Band gap
- mercury selenogallate (HgGa2Se4): 1.95 eV
- rhodium diselenide: 0.6 eV
- Tl2HgGeSe4: 1.28 eV
- CsAgPSe3: 2.55 eV
- CuGa0.25In0.75Se2: 1.13 eV
- Ti3Se4: 0 eV